formula & method & value [S fraction of anion sites] \\
\hline
CdS (P63mc, 688 K): S fraction x in wurtzite CdSxTe1-x at the S-rich edge of the CdS-CdTe miscibility gap at 415 C; CdS dissolves Te on up to 1-x, or 3%, of its S sites & experiment & 0.97 \\